Table 5. Band gap of some solids
Material	$E_g$ (eV)
CsCuBr₃	1.8
Cu₃V₂O₈	2.0
CuSSe	0
CuN₃	4.17